Q: What isomer shift has been measured for FeAs2 (Pnnm, against α-iron, by Mössbauer spectroscopy, on a natural mineral, for Fe)?
A: 0.29 mm/s.

Task: give the experimental result for KFe2As2 (I4/mmm, against α-iron at room temperature, at 296 K, by Mössbauer spectroscopy, on a mosaic of single crystals, for Fe).
Answer: isomer shift 0.311 mm/s

Task: give the experimental result for EuZnSn (Pnma, against EuF₃, by Mössbauer spectroscopy, for Eu).
Answer: isomer shift -10.9 mm/s

Task: give the experimental result for SrFeO3 (Pm-3m, relative to α-iron, at 293 K, by Mössbauer spectroscopy, on a powder, for Fe).
Answer: isomer shift 0.059 mm/s

Q: What isomer shift has been measured for EuS (Fm-3m, against EuF₃, at room temperature, for Eu)?
A: -11.496 mm/s.

Q: What isomer shift has been measured for Ca3FeRhO6 (R-3c, against α-iron at 293 K, at room temperature, by Mössbauer spectroscopy, on a powder, for Fe)?
A: 0.45 mm/s.

Q: What isomer shift has been measured for EuTiO3 (Pm-3m, give or take 0.05, against EuF₃, between 90 and 325 K, by Mössbauer spectroscopy, on a powder, for Eu)?
A: -12.45 mm/s.

Task: give the experimental result for Mg2Sn (Fm-3m, against BaSnO₃, at room temperature, by Mössbauer spectroscopy, on a powder, for Sn).
Answer: isomer shift 1.847 mm/s

Q: What isomer shift has been measured for FeGa3 (P42/mnm, against α-iron, at 300 K, by Mössbauer spectroscopy, on a powder, for Fe)?
A: 0.28 mm/s.

Q: What isomer shift has been measured for FeCr2O4 (Fd-3m, against α-iron, at 298 K, by Mössbauer spectroscopy, on a powder, for Fe)?
A: 0.93 mm/s.

Task: give the experimental result for FeP (Pnma, against α-iron at room temperature, at 300 K, by Mössbauer spectroscopy, on a powder, for Fe).
Answer: isomer shift 0.31 mm/s